Li₄CdSn₂S₇
Band gap: 2.59 eV

Pb0.8Sn0.2Te
Band gap: 0.2 eV

Sn₄Se₃S
Band gap: 0.94 eV

zinc metastannate
Band gap: 3.5 eV

NaSnAsS₄
Band gap: 2.17 eV

lithium orthothiostannate (Li₄SnS₄)
Band gap: 3.54 eV

Ag₂SnTe₃
Band gap: 0.08 eV

CuInSnSe₄
Band gap: 0.71 eV

tin(II) sulfide
Band gap: 1.08 eV

SrEr₂S₄
Band gap: 3.54 eV